## Ba3Cr2O8 (R-3m, powder): Highest Sr content x on the Ba-rich side of Ba3-xSrxCr2O8 (sampled in steps of 1/3) at which the cooperative Jahn-Teller distortion from R-3m to C2/c is still seen at 2 K; more Sr suppresses it, and samples with 0.33 < x < 2.33 stay R-3m
Experimental results
value: 0.33 Sr atoms per formula unit